For Hg₃Te₂Cl₂, the band gap is 2.63 eV.

What is the band gap of RhTeCl? It is about 0.7 eV.